RbPAuSe3 has a wider gap (1.95 eV) than Cd3As1.32P0.68 (0.23 eV). The gap in B6P amounts to about 3.3 eV. For Ag6PS5Br, the gap is approximately 1.95 eV. The gap of Rh2P is 0 eV, as it is metallic. What is the gap of Nb2P5? It has none, as it is a metal.